Cd2GaAgS4 exhibits a bandgap of 2.28 eV.

Another example is copper(I) thiocyanate, with a bandgap of about 3.5 eV.

Dithallium sulfide (Tl2S) is characterized by a bandgap of 1.2 eV.

Ti2S is a metal, with no bandgap.

Europium sulphide is a semiconductor with a bandgap of 1.65 eV.

The valence and conduction bands of LaS0.513Se0.487F are separated by around 2.35 eV.

CuHgSCl is a semiconductor whose bandgap is 1.52 eV.

For Pb3.0SBr1.2I2.8, the bandgap is 2.26 eV.

AgBi3S5 is known to have a bandgap of 0.6 eV.

How wide is the bandgap in germanium disulphide (GeS2)? It's around 3.4 eV.